| Material | Band gap (eV) |
|---|---|
| SrZn2P2 | 1.7 |
| Na2ZnSe2 | 2.9 |
| ZnAs | 0.9 |
| K3Rb3Zn4Sn3Se13 | 2.6 |
| ZnP2 (P41212) | 2.21 |
| Cd0.9482Zn0.0518Te | 1.54 |